Band-gap energy
- SnBi₂S₄: 0.54 eV
- Ca₄Bi₆O₁₃: 2.82 eV